It takes 1.5 eV to lift an electron across the band gap of Cu3LuS3.

For Lu0.5Tb0.5VO4, the band gap is 3.0 eV.

Lu(FeGe)2 is metallic, so its band gap is 0 eV.

Another example is Lu0.5Er0.5VO4, with a band gap of 3.68 eV.

For PrLuSe3, Eg = 1.56 eV.

What is the band gap of lutetium vanadate (LuVO4)? It is around 3.8 eV.

Al2Lu has a band gap of 0 eV. It is a metal.

What is the band gap of Ge13Lu3Ru4? It has none, as it is a metal.

The band gap in La3LuSe6 amounts to around 1.26 eV.

What is the band gap of AgLu? It has none, as it is a metal.